SrCdSiS4 is a wide-gap material with a gap of 3.61 eV. Consider Cd0.45Mg0.55Se, which has a gap of 2.82 eV. CsCdAuS2 is known to have a gap of 3.06 eV. The gap of Cd0.95Mn0.05Te is 1.66 eV.